With a forbidden gap of 1.5 eV, YN is a semiconductor. The conduction band of Y₃GaO₆ lies about 5.49 eV above its valence band. AgY has a forbidden gap of 0 eV. It is a metal. How wide is the forbidden gap in YZnAsO? It's 1.9 eV. Y₂Ti₂O₅S₂ has a 1.9 eV forbidden gap. CuY₃GeS₇ is characterized by a forbidden gap of around 2.12 eV. YMn₂O₅ is a semiconductor with a forbidden gap of 1.21 eV. Consider Y₂O₂S, which has a forbidden gap of 4.7 eV. Fe₃Si₅Y₂ is metallic, so its forbidden gap is 0 eV. Take the forbidden gap of SrY₂S₄ to be 3.1 eV.